Laboratory data

compound & method & transverse speed of sound [km/s] \\
\hline
CoSb3 (Im-3) & experiment & 2.643 \\
Ce (Fm-3m) & experiment & 1.34 \\